The accepted value for the energy gap of Ga0.2In1.8Se3 is 1.98 eV. EuPdIn is a metallic conductor, and has no energy gap. For InPS4, $E_g$ = 3.44 eV. The conduction band of CuInS1.2Se0.8 lies approximately 1.16 eV above its valence band. For Ba2InSbSe5, the energy gap is about 1.92 eV. $E_g$(CuIn3Se5) = 1.21 eV.